Values from experiment

formula, source, unit cell
HoAgSn2 (Pm-3m), experimental, a = 4.52 Å
PuH2 (Fm-3m), experimental, a = 5.359 Å
"Rb3AlF6 (Fddd, 299 K)", experimental, "a = 12.441 Å, b = 17.647 Å, c = 37.201 Å"
Mg0.6Ni0.4Al2O4 (Fd-3m), experimental, a = 8.065 Å
Ag2PSe3 (P212121), experimental, "a = 6.585 Å, b = 11.598 Å, c = 14.169 Å, 22.54 Å³ per atom"
"C18H16N4O (Cmce, 150 K)", experimental, "a = 6.774 Å, b = 15.875 Å, c = 13.477 Å"
BaB6 (Pm-3m), experimental, a = 4.276 Å
Cu0.973Ag0.027I (F-43m), experimental, a = 6.066 Å
"MoH6C2SeCl3O (P21/c, 293 K)", experimental, 14.69 Å³ per atom
"NaIO3 (Pnma, 293 K)", experimental, b = 8.128 Å
SbSI (Pnma), experimental, "a = 8.49 Å, b = 4.16 Å, c = 10.1 Å, 29.73 Å³ per atom"
"C28H32CdO9 (C2, 295 K)", experimental, 9.73 Å³ per atom
"GdSiRu2C (Cmcm, 293 K)", experimental, "a = 3.83 Å, b = 11.069 Å, c = 7.157 Å, 15.17 Å³ per atom"
SrSn2As2 (R-3m), experimental, "a = 4.204 Å, c = 26.728 Å"
ErTiGe (P4/nmm), experimental, "a = 4.001 Å, c = 7.522 Å, 20.07 Å³ per atom"
CaAlSiO4F (C2/c), experimental, 10.75 Å³ per atom